Table 7. Forbidden gap of some solids
Material	E_g (eV)
Rb₂Cd(SeO₃)₂	4.75
RbAgSe₄	1.58
Rb₂Sn₄S₉	2.56
Rb₂Cr₃As₃	0
Rb₂Ag₂GeSe₄	1.83
Rb₃Cu₈S₆	0
RbBr	7.4
Rb₂TeCl₆	2.38
RbCaF₃	10.9
RbSb	0.88